| compound | unit cell, measured |
|---|---|
| CdC2O2N8H4 (P-1, 153 K) | 10.34 Å³ per atom |
| PdS2 (Pbca, powder) | a = 5.46 Å, b = 5.541 Å, c = 7.531 Å |
| CuNi (Fm-3m) | a = 3.564 Å |
| C2N2O (P21/c, 293 K) | 13.90 Å³ per atom |
| ErB2C2 (P4/mbm, polycrystal) | c = 3.508 Å |
| HfPdSb (Pnma, powder) | c = 7.701 Å |
| SrC4O4 (I41/amd, SrADC type, tetragonal, 300 K) | a = 7.21 Å, c = 10.338 Å |
| Np2N3 (Ia-3, 298 K) | a = 10.651 Å, 15.10 Å³ per atom |
| MgAu (Pm-3m) | a = 3.27 Å, 17.48 Å³ per atom |
| Zr (P63/mmc, hcp (A3)) | a = 3.233 Å |
| Cu2H8C5N4 (Pna21) | a = 13.504 Å, b = 7.445 Å, c = 8.206 Å, 10.85 Å³ per atom |
| Li4Ca3Si2N6 (C2/m, 295 K) | a = 5.787 Å |